{"formula": "SiNi2 (Pnma): Measured solid solubility limit of Pt in Ni2Si at 1073 K (approximate; the source does not say whether the percentage is of all atoms or of the metal sites)", "source": "experimental", "value [% Pt]": 8}